Cd0.89Mn0.11Te
Gap: 1.75 eV

EuCdGeS4
Gap: 2.5 eV

CsCdYSe3
Gap: 2.54 eV

CuCd2InSe4
Gap: 1.05 eV

CdGa4Sb4Te
Gap: 0.8 eV

Cd0.245Hg0.755Te
Gap: 0.14 eV